Measured properties

Measurements on Tm3AlN (Pm-3m, powder) yield a unit cell of a = 4.676 Å.

Measurements on La3FeGaS7 (P63, powder) yield a unit cell of c = 6.038 Å.

By experiment, one obtains for NaB6Cl6 (Pa-3, 295 K) a unit cell of a = 12.558 Å, 19.04 Å³ per atom.

Measurements on CsGdZnS3 (Cmcm) yield a unit cell of a = 4.01 Å, b = 15.32 Å, c = 10.542 Å.

By experiment, one obtains for C5H4N2O2 (P21/m, 293 K) a unit cell of a = 6.008 Å, b = 6.352 Å, c = 7.483 Å.

Measurements on Ba0.8K0.2Fe2As2 (I4/mmm, tetragonal ThCr2Si2 type, 300 K) yield a unit cell of a = 3.939 Å, c = 13.189 Å.

Measurements on Sr9Cd4.27Bi9 (Pbam, 120 K) yield a unit cell of a = 13.186 Å, b = 23.402 Å.

By experiment, one obtains for GdCr3(BO3)4 (C2/c, powder, beta, monoclinic polytype, C2/c setting, 300 K) a unit cell of a = 7.394 Å, b = 9.487 Å, c = 11.403 Å.